| Crystal | Eg (eV) |
|---|---|
| Sr2Ni0.4Zn0.6TeO6 | 3.86 |
| CuIn5Te8 | 0.94 |
| Bi0.6Sb1.4Te3 | 0.18 |
| CuTlTe2 | 0.9 |
| Se0.5Te0.5 | 0.75 |
| Bi0.3Sb1.7Te3 | 0.2 |
| KMnCuTe2 | 0.95 |
| YbTe | 1.8 |
| MgTe | 3.5 |
| Pd1.25Te2 | 0 |